{"formula": "TiN (Fm-3m, film): Formation energy per unit length of a monatomic [100]-oriented step on the bare TiN(001) surface (positive: energy cost relative to the flat terrace), uncertainty ±50 meV/Å", "source": "experimental", "value [meV/A]": 250}